E_g(strontium bismuth niobate (SrBi2Nb2O9)) = 3.43 eV. Sr3GeOS4's band gap is 4.1 eV.